LaNiSi is a metallic conductor, and has no band gap.

NpNiSi2 is a metal, with no band gap.

USi3 has no band gap: it is a metal.

The band gap of EuCu2SiS4 is 2.36 eV.

TaSi2 is a metallic conductor, and has no band gap.

Going from Si0.068Ge0.916Sn0.016 to Ba2In2Si3O10S, the band gap rises from 0.71 eV to 4.64 eV.

Co2Si is metallic, so its band gap is 0 eV.

ThSi2 has no band gap: it is a metal.

The conduction band of OsSi lies 0.34 eV above its valence band.